Ge38Sb8I8 exhibits a gap of 1.16 eV.

Ge0.914Sn0.086 is a semiconductor with a gap of around 0.59 eV.